Reported measurements

As measured, Ba(BrO3)2 (C2/c) is found to have a unit cell of a = 13.315 Å, b = 7.902 Å, c = 8.58 Å.
As measured, Tb(IO3)3 (P21/c, 120 K) is found to have a unit cell of a = 7.102 Å, b = 8.468 Å, c = 13.355 Å.
C16H14Ni3O12 (P-1, 298 K) was studied experimentally, and its unit cell equals 9.24 Å³ per atom.
C8H8N4O2S (Cc, 293 K) was studied experimentally, and its unit cell equals 11.03 Å³ per atom.
Ti3.128Al0.808Si0.064 (P63/mmc) was studied experimentally, and its unit cell equals a = 5.787 Å, c = 4.646 Å.
As measured, Ca0.5Sr0.5MoO4 (I41/a, nanostructure) is found to have a unit cell of a = 5.327 Å.
K2TaCl6 (Fm-3m, 293 K) was studied experimentally, and its unit cell equals a = 9.993 Å, 27.72 Å³ per atom.
CrH15C6Br3N3 (Pnma, 293 K) was studied experimentally, and its unit cell equals a = 15.476 Å, b = 12.159 Å, c = 7.026 Å, 11.80 Å³ per atom.
As measured, In0.62Sn0.372Pd3.008 (I4/mmm) is found to have a unit cell of a = 4.102 Å, c = 7.466 Å.
Sr0.45Ca0.55Co2Ge2 (I4/mmm) was studied experimentally, and its unit cell equals a = 4.031 Å, c = 10.447 Å.
As measured, EuSb2O4Cl (P4/ncc) is found to have a unit cell of c = 17.64 Å.
As measured, CuGaSeTe (I-42d) is found to have a unit cell of a = 5.824 Å, c = 11.554 Å.